NiOOH
Bandgap: 1.75 eV

SiHO0.14
Bandgap: 2.47 eV